Task: give the experimental result for Sr2YbSbO6 (P21/c, powder, 295 K).
Answer: unit cell a = 5.787 Å, b = 5.8 Å

Q: What unit cell has been measured for ZrGaPd2 (Fm-3m, polycrystal)?
A: a = 6.375 Å.

Q: What unit cell has been measured for KY(WO4)2 (C2/c, 299 K)?
A: a = 10.624 Å, b = 10.337 Å, c = 7.55 Å.

Task: give the experimental result for Mg7P2H8O16 (P21/c).
Answer: unit cell 8.90 Å³ per atom